Experimental results

Researchers measured PbMoO4 (I41/a, for ⁹⁵Mo, for Mo) and found that its quadrupole coupling is 2 MHz.
When CaGa2 (P63/mmc, for ⁶⁹Ga, by nuclear magnetic resonance, on a powder, for Ga) is measured, the quadrupole coupling is 18 MHz.
Researchers measured CaTiO3 (Pnma, for ⁴³Ca, by solid-state nuclear magnetic resonance, on a powder, for Ca) and found that its quadrupole coupling is 2.1 MHz.